What is the bandgap of titanium digermanide (TiGe2)? It has none, as it is a metal.

The bandgap of Cu0.635Ga0.62Ge0.375S2 is 2.29 eV.